Reported measurements

Q: What unit cell has been measured for C7BrF4N (Pna21, 180 K)?
A: a = 14.674 Å, b = 8.28 Å, c = 6.137 Å.

Q: What unit cell has been measured for H6C5N2O4 (Pnma, 200 K)?
A: a = 7.741 Å, b = 14.968 Å, c = 5.493 Å, 9.36 Å³ per atom.

Q: What unit cell has been measured for Y2Ti2O7 (Fd-3m, powder, 303 K)?
A: a = 10.097 Å.

Q: What unit cell has been measured for CuFe2S3 (Pnma, 293 K)?
A: a = 6.231 Å, b = 11.117 Å, c = 6.467 Å.

Q: What unit cell has been measured for Ba3CoNb2O9 (P-3m1, powder, 0.244 K)?
A: a = 5.771 Å, c = 7.081 Å.

Q: What unit cell has been measured for Sr28In11 (Imm2)?
A: a = 5.826 Å, b = 66.878 Å, c = 8.235 Å, 41.14 Å³ per atom.

Q: What unit cell has been measured for Sr2In0.9Sn0.1SbO6 (P21/c, 300 K)?
A: a = 5.723 Å, b = 5.722 Å.

Q: What unit cell has been measured for HoAl2Pd5 (I4/mmm, polycrystal)?
A: a = 4.096 Å, c = 14.735 Å.

Task: give the experimental result for Ge2Bi2Te5 (P-3m1, powder).
Answer: unit cell a = 4.299 Å

Task: give the experimental result for TlBiP2Se6 (P21/c, 298 K).
Answer: unit cell a = 12.25 Å, b = 7.552 Å, c = 22.834 Å

Q: What unit cell has been measured for Ce2Sb (I4/mmm, 293 K)?
A: a = 4.538 Å, c = 17.861 Å, 30.65 Å³ per atom.

Task: give the experimental result for GdRh3C0.75B0.25 (Pm-3m, cubic perovskite, 13 K).
Answer: unit cell a = 4.144 Å

Task: give the experimental result for Nb3Bi (Pm-3n, powder).
Answer: unit cell a = 5.32 Å

Task: give the experimental result for CaCN2 (R-3m).
Answer: unit cell a = 3.701 Å, c = 14.714 Å, 14.54 Å³ per atom

Q: What unit cell has been measured for H21C6N2Cl3 (P21)?
A: 9.87 Å³ per atom.

Task: give the experimental result for C12H28NiP2Se4 (P21/c, 100 K).
Answer: unit cell a = 9.287 Å